It takes about 2.1 eV to lift an electron across the band gap of Cu2ZnGeS4 (orthorhombic).

Zn3(PS4)2 has a 3.3 eV band gap.

CaZn2N2 is a semiconductor. Its band gap is 1.9 eV.

Consider Mn0.47Zn0.53SiN2, which has a band gap of around 3.8 eV.